BaZr0.999Bi0.001O3 has a band gap of 4.9 eV.

Ba1.8H2.6I has a 3.1 eV band gap.